Cs2NaVCl6 exhibits a bandgap of 2.64 eV.

Na6CdS4 exhibits a bandgap of 2.92 eV.

Sodium antimonate has a 3.6 eV bandgap.

Na8Eu2(Ge2S6)2 possesses a bandgap of 2.15 eV.